How wide is the bandgap in InF3? It's around 8.2 eV. U3F12(H2O) has a wider bandgap (3.8 eV) than LaS0.254Se0.746F (2.28 eV). RbCdCO3F has a 5.35 eV bandgap.